Experimental results

According to lab measurements, H14PbC6I3N (P21/c, 293 K) has a unit cell of 14.77 Å³ per atom.